Some typical values of the energy gap are 0.39 eV for Gd2CCl2, 3.5 eV for hafnium nitride chloride (HfNCl), 2.08 eV for Ca3Fe2Cl2O5, 6.56 eV for Ba2B5O9Cl, 1.4 eV for CuTeCl, 2.55 eV for PbBiO2Cl, 2.25 eV for PbVO3Cl, 2.88 eV for Cs3Sb1.86Bi0.14Cl9, 1.2 eV for CuTe2Cl and 1.83 eV for potassium tetrachloropalladate (K2PdCl4).